Nb4N3 is a metallic conductor, and has no band gap.

ThNF (Eg = 3.0 eV) is a semiconductor.

LiZnN is a semiconductor. Its band gap is about 1.98 eV.

Na2HC3N3O3 has a wider band gap (5.06 eV) than Y2Ta2O5N2 (2.2 eV).

With a band gap of around 3.35 eV, LaHfO2N is a wide-gap material.